W6CCl16 (Pnma) | experimental | unit cell a = 16.637 Å, b = 12.958 Å, c = 9.797 Å, 22.96 Å³ per atom
Na2MnCl4 (Pbam) | experimental | unit cell a = 6.93 Å, b = 11.86 Å, c = 3.86 Å, 22.66 Å³ per atom
MgTi2O5 (Cmcm) | experimental | unit cell a = 3.748 Å, b = 9.76 Å, c = 9.98 Å
C5H5O2 (P-1, 122 K) | experimental | unit cell 9.06 Å³ per atom